Dy₄Ti(SeO)₄ is known to have a band gap of approximately 0.31 eV.

Cs2Sn0.25Ti0.75Br6 (E_g = 1.81 eV) is a semiconductor.

The band gap in Sr0.95Ti0.95Cu0.05O3 amounts to 3.27 eV.

BaLa₂Ti₃O₁₀ has a band gap of about 3.33 eV.

MgTi₂(PO₅)₂ has a 3.37 eV band gap.

For Ti0.77Ge0.23O2, E_g = 3.03 eV.